Band gap
- CsCuTeS3: 2.15 eV
- copper iron sulfide: 0.53 eV
- copper gallium selenide (CuGaSe2): 1.68 eV
- CuCr2Se4: 0 eV
- copper aluminum telluride: 2.06 eV
- Ti0.99Cu0.01O2: 3.08 eV
- BiCuSeO: 0.8 eV
- Cu3NbS3.4Se0.6: 2.44 eV
- PrCu2Si2: 0 eV
- Cu3TiO4: 2.15 eV